| Compound | Band gap (eV) |
|---|---|
| Hf2Se3S | 1.35 |
| HfSe3 | 1.02 |
| Ba3Sn0.87Bi2.13Se8 | 0.79 |
| Cd4GeSe6 | 1.77 |